Copper indium disulfide has a 1.53 eV forbidden gap.

The forbidden gap of LaGaS2O is 3.0 eV.